SnB₂O₃F₂ is an insulator. Its band gap is 5.1 eV.

For Ce₃Sn, the band gap is zero.

Another example is Rb₂Sn₄S₉, with a band gap of 2.56 eV.

The band gap of LaNiSn is 0 eV, as it is metallic.

Mn₃SnC is a metal (E_g = 0 eV).

Iron monostannide (FeSn) is a metal, with no band gap.

Co₄La₃Sn₁₃ has no band gap: it is a metal.

SnSe0.67S0.3I0.03 possesses a band gap of 0.97 eV.

Cs₂SnP₂Se₆ has a band gap of 2.06 eV.

What is the band gap of lanthanum tristannide? It has none, as it is a metal.